For Tb₂O₃, the band gap is 3.8 eV.

For Pb2Ru2O6.5, the band gap is zero.

For Zn₄B₆O₁₃, $E_g$ = 5.8 eV.

Zn0.07Ga0.93N0.93O0.07 has a band gap of 2.89 eV.

The accepted value for the band gap of TbTaO₄ is 4.0 eV.

Sr₂FeMoO₆ is a metallic conductor, and has no band gap.